Laboratory data

BiFe0.95Cr0.05O3 (R3c, nanostructure) | lab-measured | unit cell a = 5.567 Å, c = 13.879 Å
Sb2S2O (P-1) | lab-measured | unit cell 22.01 Å³ per atom
C10H16CdN2O4S4 (P-1, 294 K) | lab-measured | unit cell 11.50 Å³ per atom
Pr3Si2S8Br (C2/c) | lab-measured | unit cell a = 15.626 Å, b = 7.701 Å, c = 10.889 Å